NaBi(WO4)2
Band-gap energy: 3.47 eV

Cs2NaScI6
Band-gap energy: 3.1 eV

NbCl5
Band-gap energy: 2.7 eV

Sr2YNbO6
Band-gap energy: 3.9 eV

Ag2Nb4O11
Band-gap energy: 3.1 eV

Nb2Sn2O7
Band-gap energy: 2.3 eV

NbRuSi
Band-gap energy: 0 eV

Ba0.5Sr0.5Nb2O6
Band-gap energy: 3.4 eV

Ba3LaNb3O12
Band-gap energy: 4.07 eV

Nb3Se4
Band-gap energy: 0 eV